How wide is the bandgap in Tl4PbSe3? It's 0.34 eV.

$E_g$(Pb2Ti4O9F2) = 3.0 eV.

RbPbPSe4 is a semiconductor. Its bandgap is around 2.07 eV.

The valence and conduction bands of PbTe0.65Se0.35 are separated by 0.3 eV.